Another example is Li3Sb (hexagonal), with an energy gap of 1.0 eV.

ErPdSb is a narrow-gap material. Its energy gap is 0.28 eV.